The bandgap is 1.8 eV for Y0.667Cu3Ti4O12, 0 eV for Ge10Ir4Y5, 0 eV for Y3Ir, 2.5 eV for Bi2YO4Cl, 0 eV for Rh3Si5Y2, 1.71 eV for Y6Ge2.5S14, 3.18 eV for AgYSiS4, 6.1 eV for SrY2O4, 1.28 eV for Y4O4Se2.83 and 0 eV for LaY.